BaBrF has a 8.3 eV band gap. The band gap of BaBiBS₄ is 2.34 eV. How wide is the band gap in BaBiSe₃? It's 0.9 eV. With a band gap of approximately 1.9 eV, BaMnSnS₄ is a semiconductor.